Experimental results

formula & method & unit cell \\
\hline
Ni0.99Co0.01Sb0.84As0.15Bi0.01S (P213) & experiment & a = 5.894 Å \\
Ce2Zn17 (R-3m) & experiment & a = 9.091 Å, c = 13.285 Å, 16.68 Å³ per atom \\
Zn0.09Fe2.91O4 (Fd-3m) & experiment & a = 8.402 Å \\
PrRh2Si2 (I4/mmm, ThCr2Si2-type body-centred tetragonal) & experiment & a = 4.079 Å, c = 10.138 Å \\
CuFeCoGe2 (Pmma, 295 K) & experiment & a = 4.996 Å, b = 3.925 Å, c = 6.723 Å \\
SrAg5 (P6/mmm) & experiment & a = 5.644 Å, c = 4.631 Å \\
C6H7O4N5S (P-1, 298 K) & experiment & 10.37 Å³ per atom \\
Ba2WO3F4 (Cc) & experiment & c = 7.183 Å \\
YbIn (Pm-3m) & experiment & a = 3.808 Å \\
PrRuSi3 (I4mm, powder, BaNiSn3-type tetragonal, 300 K) & experiment & a = 4.213 Å, c = 9.923 Å \\
ReAgH4C5N2O6 (P21/c, 223 K) & experiment & 12.73 Å³ per atom \\
PrO2 (Fm-3m, powder, fluorite) & experiment & a = 5.393 Å \\
Mn2VGa (Fm-3m) & experiment & a = 6.095 Å, 14.15 Å³ per atom \\
CaAl2Si2H4O10 (Cmcm, 295 K) & experiment & a = 5.85 Å, b = 8.79 Å, c = 13.122 Å, 8.88 Å³ per atom \\
SrC6O12N8H10 (C2/c, 296 K) & experiment & 10.32 Å³ per atom \\
Ba3TbRu2O9 (P63/mmc) & experiment & a = 5.837 Å, c = 14.426 Å, 14.19 Å³ per atom \\
Cs3Sb (Fm-3m) & experiment & a = 9.15 Å \\
LiH3CO3 (Pna21) & experiment & a = 9.989 Å, b = 6.504 Å, c = 4.856 Å \\
Ag0.519Pd0.481 (Fm-3m) & experiment & a = 3.991 Å \\
BaNi2P2 (I4/mmm) & experiment & a = 3.947 Å, c = 11.82 Å \\
DyCrO3 (Pnma, powder) & experiment & a = 5.508 Å, b = 7.538 Å, c = 5.254 Å \\
SrMoO4 (I41/a) & experiment & a = 5.39 Å, c = 12.021 Å, 14.55 Å³ per atom \\
Bi1.915Pb0.106Te2.979 (R-3m) & experiment & a = 4.403 Å, c = 30.511 Å \\
C6H7ON3 (C2/c, 292 K) & experiment & 9.77 Å³ per atom \\